The band gap is 1.75 eV for NiOOH, 1.3 eV for NaHfCuSe3, 0 eV for hafnium metal (Hf), 0 eV for hafnium diboride, 0 eV for GeHfIr, 3.35 eV for lanthanum hafnium oxynitride (LaHfO2N), 0.22 eV for Hf3Co(CuS4)2, 1.88 eV for BaHf0.45Zr0.55S3, 0 eV for HfZn2 and 0 eV for hafnium monoboride (HfB).